Table 4. Band gap of some solids
Material	E_g (eV)
CsAgCl₂	4.17
Ag₃CuS₂	1.05